Reported measurements

ZrGe2 (Cmcm) by measurement -> unit cell a = 3.79 Å, b = 14.97 Å, c = 3.76 Å, 17.8 Å³ per atom
Ba2PdF6 (Cmce) by measurement -> unit cell a = 17.09 Å, b = 6.16 Å, c = 6.16 Å, 18.0 Å³ per atom
Sm4GaSbS9 (Aea2, 293 K) by measurement -> unit cell a = 13.64 Å, b = 13.98 Å, c = 14.17 Å, 22.5 Å³ per atom
BaFe1.906Co0.094As2 (I4/mmm, doped, tetragonal, room-temperature phase, 300 K) by measurement -> unit cell a = 3.96 Å, c = 12.99 Å
Y6WO12 (R-3, powder) by measurement -> unit cell a = 9.76 Å, c = 9.31 Å
C6H11O6N15 (P-1, 104 K) by measurement -> unit cell 9.9 Å³ per atom
Si (P63/mmc, 4-layer polytype) by measurement -> unit cell a = 3.84 Å, c = 12.59 Å
Ag3SbS3 (R3c) by measurement -> unit cell a = 11.04 Å, c = 8.71 Å, 21.9 Å³ per atom
Co3P4H48N2O30 (C2/m, 296 K) by measurement -> unit cell 8.6 Å³ per atom
SrLaAlO4 (I4/mmm) by measurement -> unit cell a = 3.76 Å
YbScAl6 (Pm-3m) by measurement -> unit cell a = 4.13 Å
Fe0.95Co0.05Ga3 (P42/mnm) by measurement -> unit cell a = 6.26 Å, c = 6.55 Å